When HoTl3 (Pm-3m) is measured, the unit cell is a = 4.666 Å, 25.40 Å³ per atom.